SnS2 is a semiconductor. Its band gap is about 2.2 eV.

Going from Si0.068Ge0.916Sn0.016 to Cs2SnAs2Se9, the band gap rises from 0.71 eV to 1.45 eV.

Nb5GaSn2 is a metal (E_g = 0 eV).

MgSrSnSe4 is a semiconductor whose band gap is 1.8 eV.

The band gap in Mg2SnS4 amounts to approximately 2.05 eV.

Take the band gap of AgInSnSe4 to be about 0.94 eV.

With a band gap of around 3.1 eV, Li2SrSnS4 is a wide-gap material.

Take the band gap of CsSn2Br5 to be 3.3 eV.

The band gap of Si0.096Ge0.882Sn0.022 is approximately 0.74 eV.